The band gap is 0 eV for MoNiP, 1.9 eV for Ga1.04In0.96P2, 2.43 eV for Ag₃PS₄ and 8.7 eV for LaPO₄.